Take the energy gap of Na8Pb2(Ge2S6)2 to be 2.43 eV. The energy gap in CsPbBr1.2Cl1.8 amounts to 2.65 eV.